The band gap of ScAu is 0 eV, as it is metallic. What is the band gap of ScGa₃? It has none, as it is a metal. Sc₃Rh is a metal, with no band gap. What is the band gap of BaScCuS₃? It is 2.06 eV.